For SmPt₂Si₂, the band gap is zero.

ZrSi₂ has no band gap: it is a metal.

SiP₂ exhibits a band gap of 2.0 eV.

PrPt₃Si is metallic, so its band gap is 0 eV.